| Crystal | Energy gap (eV) |
|---|---|
| Sr3Sc2Ag2Se2O5 | 2.4 |
| Ag2GeTe3 | 0.25 |